Zn0.1Cd0.9Te0.1S0.9
Bandgap: 2.16 eV

Na2CuSbS3
Bandgap: 1.8 eV